| Material | Eg (eV) |
|---|---|
| K2Ag2GeSe4 | 2.0 |
| Tl2Ge2Se5 | 2.0 |
| Si0.046Ge0.945Sn0.009 | 0.7 |
| La4Ge3S6O6 | 3.67 |
| SrCdGeSe4 | 1.9 |
| BaAlGe | 0 |
| Li2SrGeS4 | 3.75 |
| Tl2GeSe3 | 1.7 |
| Cu0.88Ga0.815Ge0.17S2 | 2.15 |
| Ge3Bi2Te6 | 0.24 |